Table 2. Gap of some solids
Material	$E_g$ (eV)
ZnSb₂O₆	3.38
TlSbP₂S₆	2.34
Rb₇Sb₃Cl₁₆	3.27
Bi0.6Sb1.4Te3	0.18
CdSb	0.45
Sb₅O₇I	3.3
Cs₃Sb₂I₉	2.04
LaAgSb₂	0
Ag₅SbS₄	1.6
Pb₉Sb₈S₂₁	1.5